lanthanum titanium trioxide (LaTiO₃)
Band gap: 0.2 eV

La₅Ge₃
Band gap: 0 eV

lanthanum metal
Band gap: 0 eV

La₃TaO₇
Band gap: 4.6 eV

La₃Ru₈B₆
Band gap: 0 eV

LaNi
Band gap: 0 eV